The band gap in K2PtI6 amounts to 1.36 eV. The valence and conduction bands of K2Zn3Se4 are separated by 3.0 eV. KPb2Cl5 has a band gap of about 4.79 eV. KAgCdS2's band gap is 1.92 eV. KMnCuTe2 has a band gap of approximately 0.95 eV. K2SnAs2S6 (Eg = 1.89 eV) is a semiconductor.